Laboratory data

compound & method & band gap [eV] \\
\hline
CuInS0.4Se1.6 (I-42d, diffuse reflectance) & experiment & 0.99 \\
KBiP2S6 (P21, powder, UV-vis diffuse reflectance, 295 K) & experiment & 2.3 \\
Bi2O3 (P21/c, nanostructure, monoclinic alpha, UV-vis diffuse reflectance) & experiment & 2.78 \\
Bi2Te1.584S1.416 (R-3m, ARPES, 20 K) & experiment & 0.2 \\
ZnSnP2 (I-42d) & experiment & 1.68 \\
SnS0.60Se0.40 (Pnma, diffuse reflectance) & experiment & 1.13 \\
MgGa2Se4 (R-3m, optical absorption, 290 K) & experiment & 2.2 \\
CdSnO3 (Pnma, powder) & experiment & 3.0 \\
Hg4BiS2Cl5 (P21, powder, diffuse reflectance) & experiment & 2.52 \\
Ga0.877In0.123As0.112Sb0.888 (F-43m, infrared transmission) & experiment & 0.58 \\
BaTeO3 (P21/m, powder, diffuse reflectance) & experiment & 3.7 \\
LaTiO3 (Pnma, optical conductivity, 300 K) & experiment & 0.1 \\